Measured properties

[experimental] KO3 (I4/mcm, 253 K): unit cell = a = 8.636 Å, c = 7.141 Å, 16.64 Å³ per atom